{"formula": "MgPdSb (F-43m, polycrystal)", "source": "lab-measured", "unit cell": "a = 6.28 Å"}